Reported measurements

## Co3(SnS)2 (R-3m, 8 K): Ordered moment per Co atom in the ferromagnetic state (Co spins parallel, along c) at 8 K (uncertainty 0.02)
Experimental results
value: 0.28 muB per Co atom

## Pd (Fm-3m): Saturation moment per Co atom in very dilute Pd-Co (about 0.1 at.% Co), including the polarised Pd around it (giant moment); an older measurement quoted by a computational paper
Experimental results
value: 10 muB per Co atom